K2CdSnS4's gap is 2.2 eV. LiMo6S8 has no gap: it is a metal. LaTmS3 is known to have a gap of around 1.6 eV. Consider silver thioarsenite (Ag3AsS3), which has a gap of around 2.0 eV.